composition, source, unit cell
"LiH2C2O3 (C2, 120 K)", measured, 9.17 Å³ per atom
"C8H18Cl2N6O4Pt (P-1, 293 K)", measured, 9.93 Å³ per atom
YbZn2Sb2 (P-3m1), measured, c = 7.418 Å
"H5C4SN3O4 (P21/c, 150 K)", measured, 10.30 Å³ per atom